With a bandgap of 1.63 eV, Ba₂GaSe₄ is a semiconductor. Sr₂GeSe₄ is known to have a bandgap of 2.0 eV. SnSe0.87S0.1I0.03 is a semiconductor with a bandgap of 0.93 eV. $E_g$(PdSe) = 0.2 eV.